Table 6. Band gap of some solids
Material	Eg (eV)
Nb4N3	0
C8H6Cl2N2	3.8
tritin tetranitride	1.55
lithium magnesium nitride	3.3